Values from experiment

Li2BeSiO4 (Pc) was studied experimentally, and its unit cell equals b = 4.94 Å. NaBH4 (Fm-3m, 200 K) was studied experimentally, and its unit cell equals a = 6.13 Å. FePH3CO7 (P-1, 293 K) was studied experimentally, and its unit cell equals 10.4 Å³ per atom. As measured, LaNiBN (P4/nmm) is found to have a unit cell of c = 7.64 Å. As measured, RbCON4H (P-1, 298 K) is found to have a unit cell of 14.2 Å³ per atom. Cs4GeP4Se12 (Pca21, 293 K) was studied experimentally, and its unit cell equals a = 14.33 Å, b = 7.62 Å, c = 24.63 Å, 32.0 Å³ per atom. Ba2YCu3O7 (Pmmm) was studied experimentally, and its unit cell equals a = 3.82 Å, b = 3.88 Å, c = 11.66 Å, 13.3 Å³ per atom. As measured, NaMgF3 (Pnma, 75 K) is found to have a unit cell of a = 5.48 Å, b = 7.64 Å, c = 5.33 Å, 11.2 Å³ per atom.